Values from experiment

formula	value (measured) [eV per unit Se fraction]
SbSeI (Pnma, nanostructure): Slope of the indirect (forbidden) band gap of SbS(1-y)Se(y)I against the Se fraction y, from a linear fit over y = 0 to 1 (1.852 eV at y = 0; slope uncertainty 0.009 eV). Negative means the gap narrows as Se replaces S, so replacing all the Se of SbSeI by S widens the gap by 0.210 eV	-0.21